[measured] HfC (Fm-3m): Slope of the standard enthalpy of formation of rock-salt HfCxOy with oxygen content y at fixed carbon content x, fitted to 10 samples with x = 0.592 to 0.982 and y = 0.006 to 0.149. Negative means that oxygen makes formation more exothermic. The fit does not depend on x for x of 0.80 or more, so there it is also the slope for replacing C by O: value = -100 kcal/mol per O atom per formula unit